Reported measurements

## Pt0.048Mo0.952 (Im-3m, load 9.81 N, 300 K)
Measured results
Vickers hardness: 6.61 GPa

## UB12 (Fm-3m)
Measured results
Vickers hardness: 19.6 GPa